Some typical values of the band gap are 4.12 eV for Li₄MgGe₂S₇, 3.26 eV for BGGS, 2.08 eV for CuGaSSe, 2.62 eV for Nd₄(GeS₄)₃, 2.58 eV for dierbium trisulfide, 0.91 eV for SnS0.3Se0.7, 1.7 eV for AgBi(PS₃)₂, 2.1 eV for BaPrCuS₃, 3.2 eV for Sr₂MnGe₂OS₆ and 2.3 eV for KInSnS₄.